E_g(Pb0.91Ge0.09Se) = 0.28 eV.

For BGSe (BaGa4Se7), E_g = 2.64 eV.

Cu3SbSe3 has an energy gap of around 0.95 eV.

The valence and conduction bands of Ga0.4In1.6Se3 are separated by around 2.04 eV.

E_g(Ag8SiSe6) = 0.97 eV.

The conduction band of CuAlGeSe4 lies about 2.25 eV above its valence band.